With a band gap of 1.68 eV, yttrium nickel manganite (Y2NiMnO6) is a semiconductor. The conduction band of cesium lithium yttrium chloride lies 7.5 eV above its valence band. Another example is Y2Mo4O15, with a band gap of 3.5 eV. The band gap in Cu3YS3 amounts to 1.78 eV.